Values from experiment

As0.72P0.28 (Cmce, orthorhombic black phosphorus type, diffuse reflectance infrared spectroscopy) by measurement -> band gap 0.17 eV
BaTi2O5 (C2, optical absorption edge) by measurement -> band gap 3.4 eV